Values from experiment

formula & method & unit cell \\
\hline
Gd2O3 (Ia-3) & experiment & a = 10.79 Å, 15.70 Å³ per atom \\
SrTi0.97Cu0.03O3 (Pm-3m) & experiment & a = 3.912 Å \\
NaAs4BrO6 (Pnma) & experiment & a = 18.978 Å, b = 5.237 Å, c = 8.043 Å, 16.65 Å³ per atom \\
NaFeF3 (Pnma, powder) & experiment & a = 5.658 Å, b = 7.886 Å, c = 5.494 Å \\
H21C6N2Cl3 (P21) & experiment & 9.87 Å³ per atom \\
V3O8 (C2/m) & experiment & 12.51 Å³ per atom \\
CaH2CO4 (P31) & experiment & a = 10.555 Å, c = 7.564 Å, 10.14 Å³ per atom \\
Pr2NiTiO6 (P21/c, ceramic, monoclinic double perovskite, rock-salt B-site order, P21/n setting, 300 K) & experiment & a = 5.423 Å, b = 5.422 Å, c = 7.683 Å \\
YbMn6Ge6 (P6/mmm) & experiment & a = 5.212 Å, c = 8.132 Å \\
Mo4P3 (Pnma) & experiment & a = 12.432 Å, b = 3.158 Å, c = 20.447 Å, 14.33 Å³ per atom \\
IrPd (Fm-3m) & experiment & a = 3.858 Å \\
Fe2O3 (R-3c, film) & experiment & a = 5.025 Å, c = 13.722 Å \\
Fe1.02Te0.85Se0.15 (P4/nmm, 300 K) & experiment & a = 3.813 Å, c = 6.212 Å \\
Ge3Bi2Te6 (R-3m, powder) & experiment & a = 4.273 Å, c = 62.634 Å \\
FeS (P63/mmc) & experiment & a = 3.445 Å, c = 5.763 Å, 14.81 Å³ per atom \\
Ba4Ru3O10 (Cmce, powder, 300 K) & experiment & a = 5.782 Å, b = 13.279 Å, c = 13.088 Å \\
Cs7Fe7P8O34 (P21/c) & experiment & 16.01 Å³ per atom \\
CeNiGe2 (Cmcm) & experiment & a = 4.239 Å, b = 16.755 Å, c = 4.2 Å, 18.65 Å³ per atom \\
PrRhO3 (Pnma, 294 K) & experiment & a = 5.74 Å, b = 7.803 Å, c = 5.417 Å, 12.13 Å³ per atom \\
Mg3AlNi2 (Fd-3m) & experiment & a = 11.547 Å \\
Hg2ClO (C2/c) & experiment & 20.13 Å³ per atom \\
ZnP3H12NO13 (P-1) & experiment & 9.66 Å³ per atom \\
Tl2PtC4N4 (P21/c) & experiment & 19.66 Å³ per atom \\
Sb4H2SO10 (Pca21) & experiment & a = 5.756 Å, b = 11.254 Å, c = 14.863 Å, 14.16 Å³ per atom \\
V3Si (Pm-3n) & experiment & a = 4.723 Å \\
Tl2O (R-3m) & experiment & a = 3.516 Å, c = 37.84 Å, 22.51 Å³ per atom \\
Ce2O3 (P321) & experiment & a = 3.88 Å, c = 6.06 Å, 15.80 Å³ per atom \\
SmAl2Br8 (Pbca, 100 K) & experiment & a = 11.959 Å, b = 20.842 Å, c = 12.044 Å, 34.11 Å³ per atom \\
H6C4SN2O4 (P212121, 293 K) & experiment & a = 5.175 Å, b = 9.429 Å, c = 13.914 Å, 9.98 Å³ per atom \\
TmCo3B2 (P6/mmm) & experiment & a = 4.991 Å, c = 3.019 Å, 10.85 Å³ per atom \\
VPb2OF6 (C2/c, 100 K) & experiment & 14.54 Å³ per atom \\
NbCu3Se4 (P-43m) & experiment & a = 5.638 Å \\